The valence and conduction bands of CeFe2Al10 are separated by around 0.06 eV.

Another example is BiFeWO6, with a band gap of 2.35 eV.

The band gap in TaFeSb amounts to 0.53 eV.

For FeCo, the band gap is zero.

Consider BaFe2(PO4)2, which has a band gap of approximately 1.5 eV.

For NaSn0.5Fe0.5S2, E_g = 1.5 eV.

Another example is La4FeSb2S10, with a band gap of about 1.0 eV.

It takes 0.06 eV to lift an electron across the band gap of FeSi.

UFe4P12 is a narrow-gap material. Its band gap is about 0.05 eV.

How wide is the band gap in TlFeTe2? It's around 0.42 eV.